compound	spin orbit splitting (experimental) [eV]
GaP (F-43m, at room temperature, by spectroscopic ellipsometry, on a film)	0.08
WS2 (P63/mmc, at the K point, by angle-resolved photoemission, on a single crystal)	0.46